For copper tantalum selenide, the band gap is about 2.35 eV.

It takes around 2.99 eV to lift an electron across the band gap of cuprous bromide.

Au₃Cu is a metallic conductor, and has no band gap.

Calcium copper oxychloride ($E_g$ = 2.04 eV) is a semiconductor.

Cu₂MgSn₃S₈ exhibits a band gap of approximately 1.65 eV.

$E_g$(Cu₆Ge₆O₁₈) = 3.47 eV.

Consider InCuSnS₄, which has a band gap of 1.52 eV.

Cu₂I₂Se₆ is known to have a band gap of 1.95 eV.

Cu1.1Al0.9Se1.9 has a band gap of 2.61 eV.

YCuTe₂ is a semiconductor whose band gap is 0.6 eV.